E_g(Se (hexagonal)) = 1.8 eV.

Sr2Sb2Se3O2 has a bandgap of 1.72 eV.